Magnesium molybdate (MgMoO₄) (Eg = 4.97 eV) is a wide-gap material. The conduction band of trimagnesium diantimonide (Mg₃Sb₂) lies approximately 0.82 eV above its valence band.